Bandgap
- tin(II) chloride: 3.9 eV
- hafnium chloronitride (HfNCl): 3.5 eV
- Ag5P(S2Cl)2: 2.71 eV
- CuTeCl: 1.4 eV